LaScO3
Band-gap energy: 6.0 eV

NdNiO3
Band-gap energy: 0.2 eV

FeAgO2
Band-gap energy: 1.82 eV

GaFeO3
Band-gap energy: 2.7 eV

Ba2In2Si3O10S
Band-gap energy: 4.64 eV

Pr2TeO6
Band-gap energy: 3.7 eV

SiH0.8O0.1Cl0.1
Band-gap energy: 2.53 eV

Pb2Pd(SeO3)2Cl2
Band-gap energy: 1.96 eV

KZn2BO3Br2
Band-gap energy: 5.93 eV

CaIrO3
Band-gap energy: 0.34 eV